SnS1.2Se0.8 is a semiconductor whose bandgap is about 1.71 eV. The valence and conduction bands of BaZnGeSe4 are separated by 2.46 eV. Eg(Ba2GaSe4) = 1.63 eV. Another example is CuIn3Se5, with a bandgap of about 1.21 eV. Gd2SeO2 is known to have a bandgap of about 3.6 eV. La3Se4 is a metallic conductor, and has no bandgap.